Reported measurements

[experimental] Ge1.01Te (R3m, 300 K): unit cell = a = 4.162 Å, c = 10.676 Å
[experimental] GaFe (R-3m): unit cell = a = 12.437 Å, c = 7.764 Å, 13.33 Å³ per atom
[experimental] Sn5Rh6B2 (P-62m): unit cell = a = 6.548 Å, c = 5.573 Å
[experimental] MoTe2 (P21/m, monolayer, 1T' monolayer): unit cell = a = 6.3 Å, b = 3.4 Å
[experimental] ZnH10C2N2Cl4 (P212121, 298 K): unit cell = a = 8.832 Å, b = 9.811 Å, c = 11.089 Å, 12.64 Å³ per atom
[experimental] TbNiSb (F-43m, powder): unit cell = a = 6.304 Å
[experimental] C10H7BrClNO (P-1, 291 K): unit cell = 12.22 Å³ per atom
[experimental] CuH4C3N3Cl (P-1, 203 K): unit cell = 11.39 Å³ per atom
[experimental] ThAs1.23S0.77 (P4/nmm, 295 K): unit cell = a = 4.022 Å, c = 8.483 Å
[experimental] Pr6Ti2S7O6 (P21/m, 153 K): unit cell = 18.28 Å³ per atom
[experimental] C6H4O3N8 (C2/c, 293 K): unit cell = 11.09 Å³ per atom
[experimental] Cs2WS4 (Pnma, 170 K): unit cell = a = 10.058 Å, b = 7.236 Å, c = 12.774 Å, 33.20 Å³ per atom
[experimental] Mg3As2 (Ia-3): unit cell = a = 12.33 Å, 23.43 Å³ per atom
[experimental] CuC6N8H10Br2Cl2 (P21/c, 293 K): unit cell = 11.96 Å³ per atom
[experimental] K2AuSb (Cmcm, powder): unit cell = b = 7.861 Å
[experimental] MnGa2Se4 (I-4): unit cell = a = 5.676 Å, c = 10.76 Å, 24.76 Å³ per atom
[experimental] NdNiO3 (Pnma): unit cell = a = 5.386 Å, b = 7.607 Å, c = 5.382 Å, 11.03 Å³ per atom
[experimental] Sb2Se3 (Pnma, powder, 300 K): unit cell = a = 11.788 Å, b = 3.979 Å, c = 11.635 Å
[experimental] Nb3Cl4Br4 (P-3m1, 293 K): unit cell = a = 6.913 Å, c = 12.727 Å
[experimental] C16H36N54O10 (P21/c, 173 K): unit cell = a = 10.954 Å, b = 19.709 Å, c = 20.404 Å
[experimental] K3LuSi3O9 (Pmn21): unit cell = a = 14.011 Å, b = 5.853 Å, c = 12.919 Å, 16.55 Å³ per atom
[experimental] ZrO2 (P21/c): unit cell = 12.17 Å³ per atom
[experimental] V6O11 (P-1): unit cell = c = 9.569 Å
[experimental] Mn2Nb9Ge8 (Pnma): unit cell = a = 14 Å, b = 5.24 Å, c = 16.8 Å, 16.22 Å³ per atom
[experimental] PrOs2.02Si0.98C (Cmcm): unit cell = a = 3.96 Å, b = 11.058 Å, c = 7.172 Å
[experimental] Li3N (P6/mmm, powder, 293 K): unit cell = a = 3.648 Å, c = 3.875 Å
[experimental] EuCo1.8Ni0.2P2 (I4/mmm): unit cell = a = 3.789 Å, c = 11.26 Å
[experimental] MoN0.892O0.108H0.012 (P63mc): unit cell = a = 5.738 Å, c = 5.618 Å
[experimental] Sr2H3NO6 (P-62m): unit cell = a = 6.604 Å, c = 3.558 Å
[experimental] Cs2ZrCl6 (Fm-3m): unit cell = a = 10.428 Å, 31.50 Å³ per atom
[experimental] Gd3NiGe2 (Pnma): unit cell = c = 11.328 Å
[experimental] HgH5C6Br2N2 (P-1, 100 K): unit cell = 13.71 Å³ per atom